Table 3. Gap of some solids
Material	E_g (eV)
Ce3Sb4Au3	0.07
CePt	0
Ce3Sn7	0
Bi3O4Cl	2.8
CsPbBr2.1Cl0.9	2.47
Zn2NCl	3.21
lead chlorofluoride	5.2
Na3Sn2ClF6	3.88
Hg3AsS4Cl	2.41
CsSnBrCl2	2.42